Table 5. Band gap of some solids
Material	E_g (eV)
W₃Os	0
MgSiP₂	2.03
ZnPS₃	3.4
ScPO₄	7.2
MnPS₃	3.0
ThPS	0
Rb₃Ti₃P₅O₂₀	3.54
In3As1.989P1.011	0.7
LiNiPO₄	5.1
ScV0.3P0.7O4	3.94